For zinc disulfide (ZnS2), the band gap is around 2.7 eV.

The valence and conduction bands of zirconium trisulfide (ZrS3) are separated by about 2.1 eV.

Pb4(BO3)2SO4 is known to have a band gap of 3.65 eV.

Tl3SbS3 is a semiconductor with a band gap of approximately 1.8 eV.

It takes 1.95 eV to lift an electron across the band gap of Ag0.5In0.5ZnS2.

Take the band gap of boron trisulfide (B2S3) to be 3.7 eV.

NaLiZnS2's band gap is 3.41 eV.

How wide is the band gap in Cu3DyS3? It's 1.6 eV.

Another example is Na2ZnGe2S6, with a band gap of 3.25 eV.

CsBaAsS4 is a semiconductor. Its band gap is 2.91 eV.